With a bandgap of about 0.4 eV, LiNiO2 is a narrow-gap material. Another example is NiWO4, with a bandgap of approximately 2.97 eV.